| Compound | Band gap (eV) |
|---|---|
| Mn4Si7 | 0.6 |
| Cu2MgSiS4 | 3.2 |
| zinc silicon diarsenide | 1.7 |
| CZSiS (Cu2ZnSiS4) | 3.04 |
| osmium monosilicide | 0.34 |
| Ba0.42Sr0.58Si2 | 1.17 |
| Si2Sb2Te5 | 0.62 |
| Ca2Al3Si4 | 0 |
| Fe5Si3 | 0 |
| EuCu2SiS4 | 2.36 |